Experimental results

Researchers measured TiFe2 (P63/mmc, powder) and found that its bulk modulus is 193 GPa.
When MnCuSb (F-43m, powder) is measured, the bulk modulus is 58.2 GPa.
When BaClF (P4/nmm, powder) is measured, the bulk modulus is 45 GPa.
Researchers measured CaWO4 (I41/a, powder, scheelite) and found that its bulk modulus is 74 GPa.
Researchers measured Al0.3Fe0.7OOH (Pmn21, delta-AlOOH type, high-spin Fe3+) and found that its bulk modulus is 164.7 GPa.
Researchers measured CrO2 (P42/mnm, powder) and found that its bulk modulus is 235 GPa.
When EuPO4 (P21/c, polycrystal) is measured, the bulk modulus is 127 GPa.
Researchers measured Ce2IrIn8 (P4/mmm, powder, tetragonal Ho2CoGa8 type, 295 K) and found that its bulk modulus is 69.4 GPa.
Researchers measured Mg (P63/mmc, hcp) and found that its bulk modulus is 35.5 GPa.
When BaSnO3 (Pm-3m, polycrystal, 95% dense) is measured, the bulk modulus is 145.8 GPa.
When KBrO3 (R3m, powder) is measured, the bulk modulus is 18.8 GPa.
Researchers measured SrF2 (Fm-3m, 298 K) and found that its bulk modulus is 71.37 GPa.